- Ba5SiCl6O4 (C2/c): unit cell (experimental) 24.78 Å³ per atom
- Bi7O5F11 (C2, 293 K): unit cell (experimental) 14.85 Å³ per atom
- KNb2PSe10 (Pc, 293 K): unit cell (experimental) 26.41 Å³ per atom
- SrPrCuS3 (Pnma, powder): unit cell (experimental) a = 11.117 Å, b = 4.095 Å, c = 11.507 Å
- HoSbTe (P4/nmm, tetragonal layered, square-net Sb, 273 K): unit cell (experimental) a = 4.229 Å, c = 9.146 Å
- Pr2TeO2 (I4/mmm, powder): unit cell (experimental) a = 4.054 Å, c = 12.826 Å
- Ti4AlN3 (P63/mmc, powder): unit cell (experimental) a = 2.988 Å, c = 23.372 Å
- HC2I (P212121, 161 K): unit cell (experimental) a = 4.329 Å, b = 14.224 Å, c = 14.515 Å, 18.62 Å³ per atom